Values from experiment

formula, source, band gap [eV]
"ZnSe (F-43m, film, free-exciton photoluminescence at 10-300 K, 0 K)", measured, 2.81
"Ti0.99Sn0.01O2 (I41/amd, diffuse reflectance)", measured, 3.32
"ZrS2 (P-3m1, film)", measured, 1.86
"KTaO3 (Pm-3m, powder, diffuse reflectance)", measured, 3.5
"InSe (P-6m2, near-band-edge photoluminescence peak, 4 K)", measured, 1.31
"Cu0.982Ag1.018I2 (F-43m, optical transmittance)", measured, 2.81
"Ge0.94Sn0.06 (Fd-3m, film, photovoltage spectroscopy, 82 K)", measured, 0.57
"CsSnCl0.3Br2.7 (Pm-3m, diffuse reflectance)", measured, 1.87
"Ba3LaNb3O12 (R-3, powder, diffuse reflectance onset)", measured, 4.07
"Fe2O3 (R-3c, corundum, photoemission spectroscopy (quoted))", measured, 2.5
"Hf3N4 (I-43d, soft X-ray absorption and emission spectroscopy)", measured, 2.05
"Gd2Ti2S2O5 (I4/mmm, powder, diffuse reflectance edge)", measured, 1.88
"Al0.6Ga0.4N (P63mc, wurtzite, optical transmission, 295 K)", measured, 4.72
"GaAs (F-43m, film, zinc blende, photoluminescence, 77 K)", measured, 1.51
"Ca0.9656Mn0.005Nd0.0196Mo0.9706W0.0294O4 (I41/a, doped, scheelite-type tetragonal, UV-vis diffuse reflectance, 300 K)", measured, 3.71
"Hg3Bi2(SCl4)2 (C2/m, optical measurement)", measured, 3.26
"Te0.2Se0.8 (P3221, film, transmittance and reflectance)", measured, 1.53
"BaCu2SnS4 (P3121, film, optical absorption)", measured, 2.05
"Pb2.2Sn0.8O4 (Pbam, optical)", measured, 2.5
"Mn2O3 (Ia-3, film, optical absorptance)", measured, 1.4
"InAgS2 (Pna21, photoluminescence, 10 K)", measured, 2.01
"SrTa2O6 (Pnma, powder, diffuse-reflection absorption spectroscopy)", measured, 4.4
"Ba2Hf0.96Zr1.04S6 (Pnma, diffuse reflectance)", measured, 1.92
PbTe (Fm-3m), measured, 0.26
"SrBiClO2 (Cmcm, powder)", measured, 3.5
"GaN (F-43m, film, zincblende, spectroscopic ellipsometry (steady-state reference of time-resolved measurement), 300 K)", measured, 3.23
"BiOCl (P4/nmm, nanostructure, tetragonal, UV-vis diffuse reflectance)", measured, 3.18
CuAl0.25Ga0.75Te2 (I-42d), measured, 1.34
"Ag3AsS3 (R3c, powder, proustite, diffuse reflectance spectroscopy)", measured, 1.85
"UO2 (Fm-3m, fluorite (cubic), spectroscopic ellipsometry)", measured, 2.1
"ZnO (P63mc, film, wurtzite, UV-Vis spectrophotometry, 300 K)", measured, 3.25
"Al0.48Ga0.52As (F-43m, photoluminescence, 2 K)", measured, 2.06